| Crystal | $E_g$ (eV) |
|---|---|
| Sr(SbO₃)₂ | 5.0 |
| Bi₃Sr | 0 |
| distrontium iridium tetroxide (Sr₂IrO₄) | 0.62 |
| SrLiAl₃N₄ | 4.7 |
| BaSr₂Sc₂Cu₂S₂O₅ | 3.21 |
| SrFBiS₂ | 1.07 |